K8Na3Tl13 has a band gap of 0 eV. It is a metal. NaBiMo1.5W0.5O8 (Eg = 3.13 eV) is a wide-gap material. Another example is Cs2NaLu0.995Ce0.005Br6, with a band gap of 6.46 eV. Another example is NaSbSe2, with a band gap of around 1.3 eV.